Measured properties

formula	value (measured) [1]
Al2O3 (R-3c): isothermal Anderson-Grüneisen parameter δT = dln(thermal expansion coefficient)/dln(volume) (positive where compression lowers the expansion coefficient), as one mean over a wide range of temperature, from the bulk modulus's measured fall on heating	5.21
B6O (R-3m, powder, rhombohedral, alpha-boron related, 300 K): B0', Vinet equation of state	6
Mg0.92Fe0.08O (Fm-3m, rock salt, high-spin, 300 K): K_T0' of high-spin state, from P-V equation of state	4.1
LaTiO3 (Pm-3m, film): Ratio c/a of out-of-plane to in-plane pseudocubic lattice parameter of a 4 nm (001) LaTiO3 film under a measured biaxial strain of -1.70% (negative is compressive; relative to the cubic cell with c/a = 1)	1.034